{"formula": "SrTiO3 (Pm-3m, surface, (100) face, cubic perovskite): SrO termination, rumpling s of the top layer, percent of bulk lattice constant", "source": "measured", "value [%]": 4.1}
{"formula": "BeSe (F-43m): Volume decrease of BeSe on going from zinc blende to the NiAs structure at the transition pressure (about 56 GPa); positive means the NiAs phase is smaller (one figure quoted for both BeSe and BeTe)", "source": "measured", "value [%]": 11.5}
{"formula": "SnTe (Fm-3m, 295 K): Abrupt decrease in volume (positive means shrinkage) when SnTe transforms to the CsCl-type (Pm-3m) phase at 23 GPa and room temperature, relative to the intermediate orthorhombic phase at that pressure, not to rocksalt", "source": "measured", "value [%]": 8}
{"formula": "V (Im-3m, (100) face): Change in the spacing between the second and third atomic layers at the clean V(100) surface, in % of the bulk interlayer spacing (positive is an expansion)", "source": "measured", "value [%]": 0.99}
{"formula": "FeSi2 (P4/mmm, nanostructure): Increase in the room-temperature mean-square vibrational displacement of Fe atoms in (112)-oriented alpha-FeSi2 nanoislands on Si(111) when their average height falls from 20 nm to 1.5 nm; positive means larger in the thinner islands", "source": "measured", "value [%]": 12}
{"formula": "CuBr2 (C2/m, powder, 295 K): Contraction of the c axis (C2/m, the layer stacking axis) under hydrostatic pressure, from ambient pressure to 10.2 GPa at room temperature (positive means shorter)", "source": "measured", "value [%]": 11.5}
{"formula": "FeS (P63/mmc, powder): Abrupt relative contraction of the a axis (NiAs subcell) when NiAs-type (P63/mmc) FeS turns into troilite (P-62c) on cooling through 142 degC; positive means a is shorter in troilite", "source": "measured", "value [%]": 0.5}
{"formula": "ScAl3 (Pm-3m, polycrystal): Relative decrease of the cubic lattice parameter of ScAl3 when Ti replaces 26% of the Sc (Sc0.74Ti0.26Al3), compared with undoped ScAl3; a positive number is a contraction", "source": "measured", "value [%]": 0.8}